Table 2. Band gap of some solids
Material	$E_g$ (eV)
HfS0.4Se1.6	1.35
Sr2GaO3CuSe	1.86
Ga0.2In1.8Se3	1.98
Hg3AsSe4Br	2.1
La3LuSe6	1.26
Nd4Se3O4	1.87
Rb4Pb(PSe4)2	2.22
Re6Se8Cl2	1.58
CdGa2S2Se2	2.67
BaZnSnSe4	1.88